GaV4Se8
Band gap: 0.17 eV

YVO4
Band gap: 3.7 eV

VMoO5
Band gap: 1.6 eV

ScVO4
Band gap: 3.49 eV